For Au3Cu, the band gap is zero. What is the band gap of CuGaS0.5Se1.5? It is 1.87 eV. With a band gap of 1.8 eV, CuBi(WO4)2 is a semiconductor. Ti0.995Cu0.005O2 is characterized by a band gap of approximately 3.17 eV.